Zn0.59Be0.41Se (E_g = 3.64 eV) is a wide-gap material. The forbidden gap is 2.2 eV in CsSmGeSe4, against 2.0 eV in LiEuPSe4. Cd0.45Mg0.55Se has a forbidden gap of approximately 2.82 eV. K2Ag2GeSe4 is a semiconductor with a forbidden gap of 2.0 eV. SnS1.76Se0.24 exhibits a forbidden gap of 1.95 eV.